Reported measurements

[experimental] Tm5Mg24 (I-43m): unit cell = a = 11.21 Å, 24.3 Å³ per atom
[experimental] C3H2AgN3O2 (C2, 298 K): unit cell = 12.1 Å³ per atom
[experimental] HgC2N2O2 (Cmce, 295 K): unit cell = a = 5.47 Å, b = 10.38 Å, c = 7.7 Å
[experimental] Rb6CdO4 (P63mc, powder): unit cell = c = 6.94 Å